PbBi0.4Sb1.6Te4 (Eg = 0.16 eV) is a narrow-gap material. The accepted value for the band gap of antimony(III) iodide (SbI3) is around 2.3 eV. Cs3Bi0.4Sb1.6Br9 is a semiconductor whose band gap is about 2.47 eV. What is the band gap of La4Sb3? It has none, as it is a metal.